The band gap of CuRh2S4 is 0 eV, as it is metallic. Consider Pb3Sb8S15, which has a band gap of around 1.6 eV. Zn0.1Cd0.9Te0.1S0.9 has a 2.16 eV band gap. Cu0.59Ga0.575Ge0.42S2 is a semiconductor whose band gap is 2.41 eV.